Rubidium hexaiodotellurate(IV) (Rb₂TeI₆) is a semiconductor whose forbidden gap is approximately 1.43 eV.

What is the forbidden gap of Tl₄PbI₆? It is 2.35 eV.

Take the forbidden gap of Bi₄ClI₃O₄ to be approximately 1.81 eV.

(NH₄)₂PtI₆ is a semiconductor whose forbidden gap is 1.36 eV.

Bi₅O₇I has a 2.59 eV forbidden gap.

The forbidden gap is 3.79 eV in holmium vanadate, against 1.4 eV in pentasilver orthoperiodate.

Holmium nickel borocarbide has a forbidden gap of 0 eV. It is a metal.

For holmium dodecaboride, the forbidden gap is zero.

The conduction band of holmium chromite lies around 3.29 eV above its valence band.